- PbTe0.6Se0.4 (Fm-3m, subtracted, 295 K): thermal conductivity (measured) 0.78 W/(m K)
- BaTiS3 (P63/mmc, in the basal plane, 295 K): thermal conductivity (measured) 0.39 W/(m K)
- BaTiO3 (P4mm, along c, 295 K): thermal conductivity (measured) 2.7 W/(m K)
- WS2 (P63/mmc, in the basal plane, 295 K): thermal conductivity (measured) 124 W/(m K)
- Tb3Ga5O12 (Ia-3d, 323 K): thermal conductivity (measured) 3.72 W/(m K)
- TePb5Se4 (Fm-3m, 300 K): thermal conductivity (measured) 1.21 W/(m K)
- FeGa3 (P42/mnm, subtracted, 300 K): thermal conductivity (measured) 3.2 W/(m K)
- Cu2CoSnS4 (I-42m, polycrystal, 97% dense, 298 K): thermal conductivity (measured) 4.2 W/(m K)
- Zn0.74Be0.26Se (F-43m, 295 K): thermal conductivity (measured) 4.297 W/(m K)
- Si3N4 (P63/m, in the basal plane, 300 K): thermal conductivity (measured) 69 W/(m K)
- Pb0.5Sn0.5Te0.4Se0.6 (Fm-3m, subtracted, 295 K): thermal conductivity (measured) 0.53 W/(m K)
- CaMg2Bi2 (P-3m1, polycrystal, subtracted, 302 K): thermal conductivity (measured) 2.9 W/(m K)
- Ge2Sb2Te5 (P-3m1, film, subtracted, 295 K): thermal conductivity (measured) 0.47 W/(m K)
- InN (P63mc, film, 295 K): thermal conductivity (measured) 126 W/(m K)
- CsPbBr3 (Pnma, film, 295 K): thermal conductivity (measured) 0.43 W/(m K)
- Sn0.94Mg0.09Te (Fm-3m, 96% dense, subtracted, 295 K): thermal conductivity (measured) 2.7 W/(m K)
- CsPbBr3 (Pnma, 295 K): thermal conductivity (measured) 0.44 W/(m K)
- ZrCoSb (F-43m, 300 K): thermal conductivity (measured) 15 W/(m K)
- Pb0.8Sn0.2Se0.8Te0.2 (Fm-3m, subtracted, 295 K): thermal conductivity (measured) 0.74 W/(m K)
- EuAgSb (P63/mmc, polycrystal, subtracted, 300 K): thermal conductivity (measured) 0.97 W/(m K)
- Cu2CoTi3S8 (Fd-3m, subtracted, 298 K): thermal conductivity (measured) 1.9 W/(m K)
- Fe2SiO4 (Pnma, polycrystal, 94% dense, 295 K): thermal conductivity (measured) 3 W/(m K)
- Sc0.66Yb1.34Si2O7 (C2/m, 295 K): thermal conductivity (measured) 3 W/(m K)
- MgO (Fm-3m, 300 K): thermal conductivity (measured) 52 W/(m K)